Energy gap
- RbCuTeS3: 1.95 eV
- GaSe0.32Te0.68: 1.77 eV
- LiGa0.55In0.45Te2: 1.84 eV
- copper ditelluride: 0 eV
- Zn3V2TeO10: 2.96 eV
- Te2P2O9: 4.3 eV